Gd₂CuO₄'s band gap is 1.41 eV. The band gap of Ga0.51In0.49P (1.9 eV) is narrower than that of GaN (3.4 eV). The accepted value for the band gap of CuGaS0.5Se1.5 is 1.87 eV. MgGa₂Se₄ (I-4) is characterized by a band gap of 2.96 eV. The band gap in Ga₄B₂O₉ amounts to 4.46 eV. For GaFeO₃, the band gap is about 2.7 eV. Ga₂Sn₂S₅ is a semiconductor with a band gap of about 2.14 eV. Take the band gap of GaS0.37Se0.63 to be about 2.24 eV. What is the band gap of UPtGa? It has none, as it is a metal.